Na6Si3S8O is a wide-gap material whose band gap is 3.57 eV. La5Si3 is a metallic conductor, and has no band gap. Elemental silicon (Si) is characterized by a band gap of 1.12 eV. Niobium disilicide (NbSi2) is a metal, with no band gap. $E_g$(LiSi2N3) = 6.4 eV. CaGaSi is a metal, with no band gap. Tantalum disilicide (TaSi2) has no band gap: it is a metal. For YIr2Si2, the band gap is zero. Take the band gap of potassium hexafluorosilicate (K2SiF6) to be around 9.6 eV. $E_g$(Sr2Si5N8) = 4.68 eV.